How wide is the bandgap in Cd0.89Mn0.11Te? It's about 1.75 eV.

The bandgap of Si₂Sb₂Te₅ (0.62 eV) is narrower than that of caesium telluride (Cs₂Te) (3.3 eV).

Mo₆Te₆I₂ has no bandgap: it is a metal.

Going from Bi2Te1.584S1.416 to Na₂Te₃Mo₃O₁₆, the bandgap rises from 0.2 eV to 2.95 eV.